compound & method & unit cell \\
\hline
PrInCu2 (Fm-3m) & experiment & a = 6.77 Å, 19.4 Å³ per atom \\
H5AuC3NCl (P21, 173 K) & experiment & 12.9 Å³ per atom \\
NdGaSb2 (I41/amd) & experiment & a = 4.35 Å, c = 44.58 Å \\
Cs3PuH8O9 (C2/c, 293 K) & experiment & 13.8 Å³ per atom \\
YbCeS3 (Pnma, 193 K) & experiment & a = 16.37 Å, b = 3.96 Å, c = 21.06 Å, 22.7 Å³ per atom \\
TeP2N4O14 (P-1) & experiment & 19.1 Å³ per atom \\
C9H11NOS (P-1, 223 K) & experiment & 10.0 Å³ per atom \\